Ge30P16Te8 has an energy gap of around 0.62 eV. LaIrGe3 has an energy gap of 0 eV. It is a metal. Another example is germanium monotelluride, with an energy gap of 0.7 eV. Ag2GeTe3 has a 0.25 eV energy gap. How wide is the energy gap in LiGe2N3? It's 4.16 eV. Sr3Ge2O4Se3 is a semiconductor. Its energy gap is approximately 2.96 eV. Cu0.645Ga0.615Ge0.38S2 is a semiconductor. Its energy gap is 2.28 eV. The energy gap of BaGe7P12 (1.6 eV) is narrower than that of Eu2MnGe2S6O (2.34 eV). How wide is the energy gap in NaGe3P3? It's 2.06 eV.